- LiMoO2 (R-3m, powder): Approximate average discharge voltage of a Li/LiMoO2 cell, as Li refills the vacancies left by extracting nearly all the Li (close to 200 mAh/g). It equals the mean free energy released, in eV per Li vacancy filled from Li metal; positive means that removing Li costs energy. It is a mean over the whole LixMoO2 range, which includes several phase transitions, and not the energy of an isolated vacancy: value (measured) 2.7 V vs Li metal